Reported measurements

formula & method & value [THz] \\
\hline
GaSe (R3m): Frequency of the rigid-layer (interlayer shear) E'(2) phonon in undoped ε-polytype GaSe, the reference for a Te-doping series & experiment & 0.584 \\
PbTe (Fm-3m): Lower bound on the zone-centre TO phonon frequency of PbTe under 4 GPa of hydrostatic pressure (not uniaxial stress) at room temperature; compression hardens the mode from about 1 THz at ambient pressure. Coarse estimate from a weak neutron signal & experiment & 2 \\